Some typical values of the bandgap are 0 eV for Zr3Au and 0 eV for La2Au3Sn6.